Experiments find that Ba2GeSe1.53Te2.47 (P21/m) has a unit cell of a = 7.459 Å, b = 7.316 Å, c = 9.371 Å.

Experiment gives InSb2S4Cl (C2/m, 293 K) a unit cell of a = 19.877 Å, b = 3.852 Å, c = 11.484 Å.

Experiment gives H4C4N3Cl (P21/c, 125 K) a unit cell of 11.14 Å³ per atom.

Experiments find that CsPbCl3 (Pnma, powder, orthorhombic perovskite (GdFeO3-type), Pnma setting, 300 K) has a unit cell of a = 7.899 Å, b = 11.246 Å, c = 7.896 Å.

Experiment gives Mn1.3Fe0.7AlB2 (Cmmm) a unit cell of a = 2.929 Å, b = 11.04 Å, c = 2.901 Å.

Experiment gives Cs2MnS2 (Ibam) a unit cell of a = 7.589 Å, b = 13.781 Å, c = 6.414 Å, 33.54 Å³ per atom.

Experiments find that BaYFe2O5 (Pmma) has a unit cell of a = 8.014 Å, b = 3.855 Å, c = 7.558 Å, 12.97 Å³ per atom.

Experiment gives LaGa2 (P6/mmm, 293 K) a unit cell of a = 4.309 Å, c = 4.425 Å, 23.72 Å³ per atom.

Experiment gives CoSiH12O6F6 (R-3) a unit cell of a = 9.358 Å, c = 9.712 Å, 9.44 Å³ per atom.

Experiment gives H4C6NClO2 (P-1, 90 K) a unit cell of 11.04 Å³ per atom.

Experiments find that TiNb2Mo (Im-3m) has a unit cell of a = 3.247 Å.

Experiments find that Li0.10Ag0.90InSe2 (I-42d) has a unit cell of a = 6.089 Å, c = 11.692 Å.

Experiments find that Ag0.788Sb0.788Cd0.424S2 (C2/c, 295 K) has a unit cell of a = 12.877 Å, c = 13.234 Å.

Experiments find that MnPd2.10Pt2.90P (P4/mmm, anti-CeCoIn5-type tetragonal, 301 K) has a unit cell of a = 3.901 Å, c = 6.892 Å.

Experiments find that BaCu2GeSe4 (P3121, 296 K) has a unit cell of a = 6.501 Å.

Experiment gives Tl2SiS3 (P-1) a unit cell of a = 6.699 Å, b = 6.645 Å, c = 8.38 Å.

Experiments find that C14H14I6Sn (Cc, powder, 300 K) has a unit cell of a = 13.016 Å, c = 14.512 Å.

Experiment gives SmZn5 (P6/mmm) a unit cell of a = 5.357 Å, c = 4.268 Å, 17.68 Å³ per atom.

Experiment gives BaFe2As1.26P0.74 (I4/mmm, 300 K) a unit cell of a = 3.922 Å, c = 12.804 Å.

Experiments find that V3O5 (P2/c, powder, 10 K) has a unit cell of a = 9.859 Å, b = 5.034 Å, c = 6.995 Å.

Experiment gives SrMn3P4O14 (P21/c, 293 K) a unit cell of 12.17 Å³ per atom.

Experiment gives Pd (Fm-3m) a unit cell of a = 3.9 Å.

Experiments find that RbNdNb2O7 (Ima2, powder, 295 K) has a unit cell of a = 21.963 Å, b = 5.43 Å, c = 5.442 Å.

Experiment gives BaH2 (Pnma, powder) a unit cell of a = 6.81 Å, b = 4.168 Å, c = 7.87 Å.